Values from experiment

## Gd2SeO2 (P-3m1)
Experimental results
unit cell: a = 3.891 Å, c = 6.883 Å

## C3H4O2 (P212121, 150 K)
Experimental results
unit cell: a = 6.122 Å, b = 8.535 Å, c = 11.854 Å, 8.60 Å³ per atom

## Li2MgAu (Fm-3m)
Experimental results
unit cell: a = 6.442 Å

## Zr2Co4P3 (P-62m)
Experimental results
unit cell: a = 12.1 Å, c = 3.662 Å, 12.90 Å³ per atom

## Sr2FeSbO6 (P21/c)
Experimental results
unit cell: a = 5.613 Å

## BaVSe3 (P63/mmc)
Experimental results
unit cell: a = 6.999 Å, c = 5.862 Å, 24.87 Å³ per atom

## Sm0.83Y0.17S (Fm-3m, rock salt (NaCl type), black phase, 300 K)
Experimental results
unit cell: a = 5.916 Å

## TmInAg2 (Fm-3m, powder)
Experimental results
unit cell: a = 6.867 Å

## Mn2(CO)10 (C2/c)
Experimental results
unit cell: b = 7.1 Å

## C6H3N2 (C2/c, 293 K)
Experimental results
unit cell: 11.37 Å³ per atom

## SrF2 (Fm-3m)
Experimental results
unit cell: a = 5.8 Å

## CsCuHfS3 (Cmcm, 173 K)
Experimental results
unit cell: a = 3.744 Å, b = 15.286 Å, c = 9.78 Å

## ZnP2 (P21/c)
Experimental results
unit cell: a = 8.863 Å, b = 7.288 Å, c = 7.56 Å

## Li2Ca (P63/mmc, powder)
Experimental results
unit cell: a = 6.29 Å, c = 10.268 Å

## SrFe4As12 (Im-3, polycrystal)
Experimental results
unit cell: a = 8.351 Å

## TlCd(NO2)3 (R3, powder, 295 K)
Experimental results
unit cell: c = 9.23 Å